The energy gap is 4.4 eV for LaGaO₃ and 0 eV for Co₂MnGa.